Li0.5Ag0.5GaSe2
Band gap: 2.2 eV

FeGa2.634Al0.366
Band gap: 0.4 eV

KGaGeSe4
Band gap: 2.32 eV

TlGaSe2
Band gap: 1.93 eV

BaGa2SiSe6
Band gap: 2.88 eV

TlGaSnSe4
Band gap: 1.95 eV